| compound | value [A], experimental |
|---|---|
| B2Mo (R-3m, 295 K): Lattice constant a (hexagonal axes) of beta-MoB2 at a pressure of 0.3 GPa, room temperature; the low-pressure reference of a compression run | 3.01 |
| Ca(FeSi)2 (I4/mmm): Co-Si bond length when all the Fe of CaFe2Si2 is replaced by Co (x = 1, CaCo2Si2); shorter than the Fe-Si bond of 2.343 A in CaFe2Si2 | 2.29 |
| Al (Fm-3m): Average nearest-neighbour distance, from the lattice parameter, in the fcc solid solution of Al with 20 at.% Ag, almost unchanged from 2.863 Å in pure Al | 2.864 |
| TaB2 (P6/mmm, polycrystal): Lattice constant a of strongly boron-deficient TaB2 (boron vacancies; coexisting with Ta3B4), against 3.067 A for a boron-rich sample of about TaB2.03: boron deficiency lengthens a by about 1.0%. The microprobe gave TaB1.29, which probably overstates the vacancy content | 3.098 |
| Cu3Au (Pm-3m, surface, (001) face, ordered L12, c(2x2) Cu-Au terminated surface): rumpling: outward displacement of first-layer Au relative to first-layer Cu | 0.1 |
| MgB2 (P6/mmm, powder, 16 K): Al-B bond length in the (0001) MgB2/AlB2 superlattice with one Mg plane alternating with one Al plane (n = 1, ordered MgAlB4), at 16 K | 2.39 |
| Na2S (Fm-3m, powder): Lattice constant c of the high-pressure anticotunnite phase of Na2S (Pnma, Z = 4), measured at 8.2 GPa and room temperature | 8.025 |
| NbO2 (I41/a, powder): Lattice constant a of alpha-NbO2 at a pressure of 5.6 GPa, where it coexists with beta-NbO2 (down from 13.7000 A at ambient pressure) | 13.587 |
| CaF2 (Fm-3m, nanostructure): Er-Ca second-shell distance around Er3+ on the Ca site in CaF2 with 5 mol% Er (12 Ca neighbours), close to the host's Ca-Ca distance | 3.93 |
| CeO2 (Fm-3m): Ce-O nearest-neighbour bond length in CeO2 with 5% of the Ce replaced by La | 2.347 |
| ZnCu2SnSe4 (I-4, powder, 18 K): Approximate amount by which the average Ge–Se bond is shorter than the average Sn–Se bond in Cu2Zn(Sn,Ge)Se4 alloys with Ge on the Sn site (Sn–Se minus Ge–Se), nearly the same at all Ge contents | 0.15 |
| ZnCu2SnSe4 (I-42m, film): Increase in lattice constant a (after minus before) when Li is inserted electrochemically into a Cu-poor Cu2ZnSnSe4 film with about 5% S on the Se sites. The dose was 5 microamperes for 10,000 s over 0.9 cm2 of a 1.5 micrometre film; four times this dose gives Li/(Li+Cu) of about 4%. Li is thought to fill Cu sites, not Sn sites | 0.0021 |
| TaC (Fm-3m, (001) face): Displacement of the first-layer Ta atoms of TaC(001) from their bulk positions along the surface normal (negative is inward, toward the bulk) | -0.11 |
| BaTiO3 (Pm-3m, film, 48 nm): Out-of-plane cell length of the BaTiO3 layers in a (001) (BaTiO3)10/(SrTiO3)10 superlattice on SrTiO3, probably partly relaxed, taken from X-ray peaks with the SrTiO3 layers assumed to keep their bulk spacing (bulk tetragonal BaTiO3 has c = 4.038 A) | 4.201 |
| SrCuO2 (Cmcm): Mean length of the Cu-O-Cu link along the chain with 10% of the Sr replaced by Ca, down from 3.910 Å in undoped SrCuO2 | 3.896 |
| Fe(SbS2)2 (Pnma): Length of the longest axis (b in Pnam, c in standard Pnma) at 8.046 GPa hydrostatic pressure and room temperature, down from 14.1705 A at ambient pressure | 13.269 |